Ag3Sb is metallic, so its bandgap is 0 eV.

It takes around 1.4 eV to lift an electron across the bandgap of Ag5IO6.

AgAs2La is a metal, with no bandgap.

Ag is a metal, with no bandgap.